The band gap in Mn₂O₃ amounts to around 0.45 eV.

For Mn₃B₄, the band gap is zero.

Mn₃Pt has no band gap: it is a metal.

Mn₃AlN is a metal, with no band gap.